Measured properties

Researchers measured Li2O (Fm-3m) and found that its melting point is 1705 K.